AgMo6Se8 is a metallic conductor, and has no band gap.

Sr2CaMoO6 possesses a band gap of 2.7 eV.